When RbCdF3 (Pm-3m) is measured, the elastic constant C12 is 37.3 GPa.